Experimental results

| compound | value [elementary charges (formal valence)], experimental |
|---|---|
| SrFeO3 (Pm-3m): Mean formal valence of Fe, estimated from Mössbauer spectra, in SrFe0.8Ru0.2O3 (20% of the Fe replaced by Ru), lowered from the nominal 4+ of SrFeO3; Ru doping turns the helimagnetic metal into a spin-glass insulator | 3.75 |